Another example is ZnCd4Te5, with an energy gap of 1.64 eV.

What is the energy gap of CaGa2S4? It is 4.2 eV.

What is the energy gap of Ca2FeOsO6? It is 1.2 eV.

What is the energy gap of CaLa2Ti3O10? It is approximately 3.4 eV.

Consider Ca2ZnN2, which has an energy gap of approximately 1.6 eV.

E_g(Ca2SnS4) = 2.32 eV.